Bandgap
- K₂BaP₂S₆: 4.1 eV
- PbSnS₂: 1.05 eV